Experimental results

TbCoSi2 (Cmcm) | measured | unit cell a = 4.041 Å, b = 16.282 Å, c = 3.972 Å, 16.33 Å³ per atom
Nd4S3Br6 (C2/c) | measured | unit cell 27.52 Å³ per atom